| Compound | Bandgap (eV) |
|---|---|
| FeAgO2 | 1.82 |
| CsNdNb2O7 | 3.64 |
| Ba0.6Sr0.4TiO3 | 3.1 |
| Sr2Mg(BO3)2 | 7.21 |